| Compound | $E_g$ (eV) |
|---|---|
| GaF3 | 9.8 |
| Ga1.04In0.96P2 | 1.9 |
| FeGa2.634Al0.366 | 0.4 |
| Ga0.25Al0.75As | 2.0 |